Some typical values of the band-gap energy are 0 eV for PdSb₂, 0 eV for LaPd₂Si₂, 1.82 eV for K₂PdBr₄, 0 eV for YbPdCu₄, 2.77 eV for Rb₂PdC₂ and 0 eV for PdGa₅.